The band gap in LiIn(IO₃)₄ amounts to 4.27 eV. E_g(HgIBr) = 2.7 eV. The band gap of CaI₂ is about 6.0 eV. Consider Cs₅Cu₃Cl₆I₂, which has a band gap of about 3.74 eV.